Another example is RbCuZrS3, with a bandgap of about 1.44 eV. How wide is the bandgap in Rb3Ti3P5O20? It's about 3.54 eV. For rubidium bromide, $E_g$ = 7.4 eV. The conduction band of dirubidium telluride lies 3.3 eV above its valence band.